composition, source, saturation moment per atom [μB]
"MnAlCoNi (Pm-3m, 0 K)", measured, 1.2
"MnB (Pnma, 10 K)", measured, 0.92